Table 5. Band-gap energy of some solids
Material	E_g (eV)
PtCo	0
Li2Co(WO4)2	2.96
U2Co3Si5	0
Co(SbO3)2	1.82
La2CoIrO6	0.26
CoC2(SN)2	3.2